Some typical values of the forbidden gap are 1.3 eV for BiRhO3, 2.69 eV for ZnBi12O20, 1.93 eV for SrBi2O6, 2.7 eV for Bi2MoO6, 0.2 eV for BiI0.3Br0.7 and 1.92 eV for PbBi2O6.